Measured properties

| composition | value [at% Al], measured |
|---|---|
| Ni3Sn (P63/mmc, 1073 K): Solid solubility of Al in the hexagonal low-temperature phase of Ni3Sn at 800 °C: the most Al it dissolves at equilibrium, in atomic percent of all atoms | 4.2 |